The forbidden gap is 2.8 eV in scandium(III) sulfide (Sc2S3), against 2.05 eV in ScCuS2.